RbSc(SeO3)2's forbidden gap is 4.9 eV. Hg0.85Mn0.15Se's forbidden gap is about 0.41 eV. SrCdSnSe4 has a 1.54 eV forbidden gap. Ba2As2Se5 ($E_g$ = 1.45 eV) is a semiconductor. KSmGeSe4 is known to have a forbidden gap of about 2.2 eV. What is the forbidden gap of Mg(ScSe2)2? It is approximately 2.3 eV.